CdAlInS₄ possesses a gap of 3.2 eV.

It takes 1.25 eV to lift an electron across the gap of InSe.

BaIn₂O₄ has a gap of 2.8 eV.

InF₃ has a wider gap (8.2 eV) than In₂FeS₄ (1.38 eV).

UAu₂In is a metallic conductor, and has no gap.

YPtIn is metallic, so its gap is 0 eV.

In₄S₅ and HgIn₂S₄ have gaps of 0.9 and 2.0 eV, respectively.

Ce₂RhIn₈ is a metallic conductor, and has no gap.